Another example is Zn₃P₂, with a bandgap of 1.5 eV. Fe₂P is a metal ($E_g$ = 0 eV).